| Crystal | Band gap (eV) |
|---|---|
| NaBi₃O₄Cl₂ | 3.04 |
| CuSe₂Cl | 1.45 |
| Sb₄Cl₂O₅ | 3.4 |
| CuBiSeCl₂ | 1.33 |